The bandgap of Cu2GeS1.2Se1.8 is around 1.26 eV.

With a bandgap of about 2.32 eV, KGaGeSe4 is a semiconductor.

The bandgap of Mn0.55Zn0.45GeN2 is 2.6 eV.

With a bandgap of approximately 2.6 eV, MnZn(GeN2)2 is a semiconductor.